{"formula": "RbCaH3 (Pm-3m)", "source": "experimental", "unit cell": "a = 4.547 Å"}
{"formula": "C22H18Cl2N2Pd (P-1, 200 K)", "source": "experimental", "unit cell": "a = 6.586 Å, b = 7.314 Å, c = 10.724 Å"}
{"formula": "H7AuC6N4 (P-1, 295 K)", "source": "experimental", "unit cell": "12.07 Å³ per atom"}
{"formula": "C10H4F3NO2S (P21/c, 120 K)", "source": "experimental", "unit cell": "a = 6.012 Å"}
{"formula": "VF3 (R-3c)", "source": "experimental", "unit cell": "a = 5.168 Å, c = 13.438 Å, 12.95 Å³ per atom"}
{"formula": "HfN (Fm-3m)", "source": "experimental", "unit cell": "a = 4.525 Å"}
{"formula": "Ti2.91Zr0.09SiC2 (P63/mmc, hexagonal 312 MAX phase)", "source": "experimental", "unit cell": "a = 3.074 Å, c = 17.699 Å"}
{"formula": "Ca5As4H10O20 (C2/c)", "source": "experimental", "unit cell": "11.96 Å³ per atom"}